UIr2 is a metal, with no gap. CaIr2 is a metal, with no gap. LiGa2Ir has no gap: it is a metal. GeIrLa is a metallic conductor, and has no gap.